NiPSe3
Band gap: 1.2 eV

CeIn2Ni9
Band gap: 0 eV